The conduction band of NiNb2O6 lies 2.2 eV above its valence band. Sc6NiTe2 is a metal, with no band gap. ThNi5 is metallic, so its band gap is 0 eV. Ni3Se4 is a metallic conductor, and has no band gap. $E_g$(Ne) = 21.58 eV. What is the band gap of Nd2O3? It is approximately 4.6 eV. The valence and conduction bands of Nd2S3 are separated by approximately 2.65 eV. RbNdTa2O7 has a wider band gap (4.54 eV) than SrNdCuS3 (1.94 eV). NdCuO2 ($E_g$ = 3.14 eV) is a wide-gap material.